Al4SiO8's band gap is 7.7 eV.

SmCo9Si4 is a metal, with no band gap.